Table 9. Band gap of some solids
Material	E_g (eV)
Cs2SnP2Se6	2.06
CsGaSe3	2.17